The valence and conduction bands of K₂EuSiSe₅ are separated by 2.0 eV.

Dicobalt silicide (Co₂Si) has no gap: it is a metal.

The valence and conduction bands of Ce₄Si₃S₁₂ are separated by about 2.38 eV.

For FeSi₄P₄, the gap is approximately 1.18 eV.

What is the gap of Na₂SrSiS₄? It is approximately 3.87 eV.

CeRh₂Si₂ is a metallic conductor, and has no gap.